{"formula": "NiSi (Pmmn, polycrystal, 295 K): Lattice constant b (the shortest axis) of Pmmn NiSi under 9.8 GPa of hydrostatic pressure at room temperature, down from 3.021 A at zero pressure", "source": "experimental", "value [A]": 2.924}
{"formula": "La (Im-3m, 300 K): Lattice constant c of La at 300 K in the P63/mmc double hexagonal close-packed form (ABAC stacking, four close-packed layers per cell), which replaces the high-temperature bcc form on cooling by way of fcc. It is the hexagonal phase's own value, not a difference", "source": "experimental", "value [A]": 12.171}
{"formula": "RuO2 (P42/mnm, powder): Length of the four longer Co–O bonds around Co on the Ru site of rutile RuO2 with 20% of the Ru replaced by Co (±0.02 Å, reported not to vary from 5 to 20% Co); the matching Ru–O bond of undoped RuO2 is given as 1.99 Å", "source": "experimental", "value [A]": 1.93}
{"formula": "CoSi (P213): Nearest-neighbour Co-Ge bond length at Ge substituting for Si in CoSi0.95Ge0.05 (Co-Si is 2.33 A in undoped CoSi)", "source": "experimental", "value [A]": 2.39}
{"formula": "NaF (Fm-3m): upper limit on the rumpling of the (100) surface, the height difference between Na and F ions in the top layer (the measured rumpling was smaller than its error bar)", "source": "experimental", "value [A]": 0.02}
{"formula": "Bi2Te2S (R-3m, polycrystal): In-plane lattice constant of the sqrt7 x sqrt7 supercell (sqrt7 times the simple cell's a) of iodine-doped tetradymite Bi2(Te1.857S1.142)1-xIx at nominal x = 0.02, against 11.2198 A undoped", "source": "experimental", "value [A]": 11.213}
{"formula": "NiO (R-3m, powder): Room-temperature cubic (Fm-3m) cell edge of NiO with 8.4% of Ni replaced by Li (analysed; 10% nominal), contracted from 4.17832 A for undoped NiO made the same way", "source": "experimental", "value [A]": 4.1638}
{"formula": "SrTiO3 (Pm-3m, powder): Co-Ti third-shell distance around Co3+ substituting for Ti in SrTiO3 with 3% Co (SrTi0.97Co0.03O3), at 300 K; an absolute distance, not a change", "source": "experimental", "value [A]": 3.907}